Measured properties

- In0.33Ga0.67As (F-43m, 295 K): highest zone-centre phonon (experimental) 261 cm⁻¹
- BiMnO3 (C2/c, monoclinic distorted perovskite, 300 K): highest zone-centre phonon (experimental) 635 cm⁻¹
- Zr(WO4)2 (P213, powder, 298 K): highest zone-centre phonon (experimental) 1030 cm⁻¹
- NaBH4 (Fm-3m, powder, 295 K): highest zone-centre phonon (experimental) 2340 cm⁻¹
- NaH2N (Fddd, powder, 295 K): highest zone-centre phonon (experimental) 3258 cm⁻¹
- MnF2 (P42/mnm): highest zone-centre phonon (experimental) 476 cm⁻¹
- Sb2Te3 (R-3m): highest zone-centre phonon (experimental) 166.4 cm⁻¹
- Sr2MgSi2O7 (P-421m, powder): highest zone-centre phonon (experimental) 1006 cm⁻¹
- LiAuC2 (P-6m2): highest zone-centre phonon (experimental) 1998 cm⁻¹
- LiV2O5 (Cmcm, powder): highest zone-centre phonon (experimental) 1008 cm⁻¹
- In0.4Ga0.6As (F-43m): highest zone-centre phonon (experimental) 260 cm⁻¹
- LaTaO4 (P21/c, polycrystal, 97.5% dense): highest zone-centre phonon (experimental) 832 cm⁻¹
- Be0.53Zn0.47Se (F-43m): highest zone-centre phonon (experimental) 487 cm⁻¹
- Mg4Ta2O9 (P-3c1, powder, 84 K): highest zone-centre phonon (experimental) 823 cm⁻¹
- C9H20 (P-1, 193.15 K): highest zone-centre phonon (experimental) 2962 cm⁻¹
- KH2N (P21/m, powder, 295 K): highest zone-centre phonon (experimental) 3253 cm⁻¹
- GeTe (R3m, film, rhombohedral (distorted rocksalt)): highest zone-centre phonon (experimental) 122 cm⁻¹
- MnPS3 (C2/m, at room temperature, by Raman spectroscopy, on a single crystal): highest zone-centre phonon (experimental) 580 cm⁻¹
- ZnPS3 (C2/m, 293 K): highest zone-centre phonon (experimental) 577.5 cm⁻¹
- CsAlCl4 (Pnma): highest zone-centre phonon (experimental) 503 cm⁻¹
- Cr2Ge2Te6 (R-3, layered rhombohedral R-3, 8 K): highest zone-centre phonon (experimental) 297.4 cm⁻¹
- LiTi2O4 (Fd-3m, film, 294 K): highest zone-centre phonon (experimental) 625.4 cm⁻¹
- Cu2FeSnS4 (I-42m, nanostructure, 295 K): highest zone-centre phonon (experimental) 350 cm⁻¹
- TiC0.95 (Fm-3m): highest zone-centre phonon (experimental) 543.7 cm⁻¹